The band gap is 0 eV for Dy and 0.17 eV for Dy₂Mo₂O₇.